| Material | Band gap (eV) |
|---|---|
| Ga0.51In0.49P | 1.9 |
| CePtIn | 0 |
| Eu3In2P4 | 0.5 |
| InAs | 0.36 |
| Al0.66In1.34Se3 | 2.2 |
| InGaZnO4 | 3.5 |
| InF3 | 8.2 |
| BaSrInO3F | 4.08 |
| Li2In2GeS6 | 3.45 |
| EuAuIn | 0 |